| Crystal | Band gap (eV) |
|---|---|
| CaAlSi | 0 |
| Cu₂SrSiS₄ | 3.04 |